It takes 1.23 eV to lift an electron across the band gap of TlBiP2Se6.

AgTlTe2's band gap is about 0.6 eV.

Tl4GeS4 is characterized by a band gap of 2.1 eV.

The band gap of Tl3TaS4 is 2.6 eV.

The conduction band of Tl3SbS3 lies approximately 1.8 eV above its valence band.

V0.3333TiS2 is metallic, so its band gap is 0 eV.